GaV₄Se₈ is characterized by a bandgap of about 0.17 eV.

Lithium gallate's bandgap is 5.6 eV.

Nb₃Ga is metallic, so its bandgap is 0 eV.

Li₂Ga₂GeS₆ is a wide-gap material whose bandgap is about 3.51 eV.